Experimental results

When C6H15O7N3 (P21, 293 K) is measured, the unit cell is 8.8 Å³ per atom.
Researchers measured LiBiF6 (R-3, powder) and found that its unit cell is a = 5.18 Å, c = 13.99 Å.
When BaCu2GeSe4 (P31) is measured, the unit cell is a = 6.49 Å, c = 16.36 Å.
Researchers measured LiV(SiO3)2 (C2/c, 293 K) and found that its unit cell is a = 9.63 Å, b = 8.59 Å, c = 5.31 Å.
When Tb(IO3)3 (P21/c, 120 K) is measured, the unit cell is a = 7.1 Å, b = 8.47 Å, c = 13.36 Å.
Researchers measured GdNiAl4Ge2 (R-3m, polycrystal) and found that its unit cell is a = 4.09 Å, c = 30.97 Å.
When Co3Sn0.4In1.6S2 (R-3m, 298 K) is measured, the unit cell is a = 5.31 Å, c = 13.59 Å.
Researchers measured MoS2 (P-3m1, 293 K) and found that its unit cell is a = 3.19 Å, c = 5.95 Å.
Researchers measured Na3AlF6 (P21/c) and found that its unit cell is 11.9 Å³ per atom.
Researchers measured CuH2C2BrN (P-1, 120 K) and found that its unit cell is a = 3.9 Å, b = 6.93 Å, c = 7.73 Å.
When Fe2VO4 (Fd-3m, powder, cubic inverse spinel) is measured, the unit cell is a = 8.42 Å.
When Ti0.46Fe0.475V0.065 (Pm-3m, B2 (CsCl type)) is measured, the unit cell is a = 2.98 Å.